Table 8. Forbidden gap of some solids
Material	$E_g$ (eV)
BiI0.3Br0.7	0.2
CsPb2Cl0.93Br4.07	3.88
Nb3Br8	0.37
Ce3Br(SiS4)2	2.82
Hg2TeBr3	2.03
WC	0